The band gap is 0.25 eV for SiBiTe3, 2.3 eV for KBiP2S6, 1.1 eV for BiNiO3 and 0.1 eV for BiBr0.5I0.5.